Researchers measured Na2FeCuC6N6 (Fm-3m) and found that its unit cell is a = 10.02 Å, 15.7 Å³ per atom.

When CeSn3 (Pm-3m) is measured, the unit cell is a = 4.72 Å.